Measured properties

Measurements on Ta0.36W0.64 (Im-3m, 298 K) yield an elastic constant C11 of 424 GPa.
Measurements on Cu0.9977Au0.0023 (Fm-3m) yield an elastic constant C11 of 170 GPa.
By experiment, one obtains for NbSi2 (P6222) an elastic constant C11 of 380.2 GPa.
By experiment, one obtains for Co2SiO4 (Pnma) an elastic constant C11 of 194.7 GPa.